How wide is the forbidden gap in Li0.8Zn0.2Ge1.8Ga0.2N3? It's around 3.54 eV. What is the forbidden gap of ZnTm2S4? It is around 3.6 eV. Cu2ZnGeS4 (orthorhombic) (Eg = 2.1 eV) is a semiconductor. ZnS possesses a forbidden gap of approximately 3.67 eV. How wide is the forbidden gap in ZnSnP2 (chalcopyrite)? It's about 1.66 eV. RbZn4As3's forbidden gap is 0.58 eV. Consider Cu2ZnSn0.5Si0.5S4, which has a forbidden gap of 1.7 eV. Zn0.4Mg0.6WO4 is a wide-gap material whose forbidden gap is 4.76 eV. For ZnSb2O6, Eg = 3.38 eV. ZnCd2Se3 is a semiconductor. Its forbidden gap is 1.99 eV.